Experimental results

As measured, TlU2Se6 (Immm, 100 K) is found to have a unit cell of a = 4.04 Å, b = 5.55 Å, c = 21.65 Å.
In2BP3O12 (P63/m, 293 K) was studied experimentally, and its unit cell equals a = 8.17 Å, c = 7.74 Å, 12.4 Å³ per atom.
As measured, Fe21.3Co24.8Ni32.2Ti21.6 (Fm-3m, fcc solid solution, 300 K) is found to have a unit cell of a = 3.62 Å.
As measured, Cs2KCoF6 (Fm-3m, powder) is found to have a unit cell of a = 8.97 Å.
As measured, Pr2MnNiO6 (P21/c) is found to have a unit cell of a = 5.45 Å, b = 5.47 Å.
As measured, RbMnBi (P4/nmm, powder, 4.2 K) is found to have a unit cell of a = 4.79 Å.
BH10CN3 (I41/amd, 296 K) was studied experimentally, and its unit cell equals a = 6.74 Å, c = 24.2 Å, 9.2 Å³ per atom.
Pr1.5Sr0.5MgIrO6 (P21/c, monoclinic double perovskite, P21/n setting, 300 K) was studied experimentally, and its unit cell equals a = 5.54 Å, b = 5.61 Å, c = 7.85 Å.
CeVO4 (I41/a, powder) was studied experimentally, and its unit cell equals a = 5.16 Å, c = 11.85 Å.
As measured, YNi0.5Co3.5Si (P6/mmm, 295 K) is found to have a unit cell of a = 4.93 Å, c = 3.94 Å.
N6H26MgC10O8Cl2 (P-1, 293 K) was studied experimentally, and its unit cell equals 10.1 Å³ per atom.
As measured, C9H9ClN2O2 (P-1, 298 K) is found to have a unit cell of a = 7.16 Å, b = 7.42 Å, c = 9.47 Å.
As measured, FeUO4 (Pbcn, powder) is found to have a unit cell of b = 11.93 Å.
TmPd2Sn (Fm-3m, powder) was studied experimentally, and its unit cell equals a = 6.67 Å.
As measured, SmRh2 (Fd-3m, powder) is found to have a unit cell of a = 7.54 Å.
As measured, K2TiSi6O15 (P21, 293 K) is found to have a unit cell of 13.6 Å³ per atom.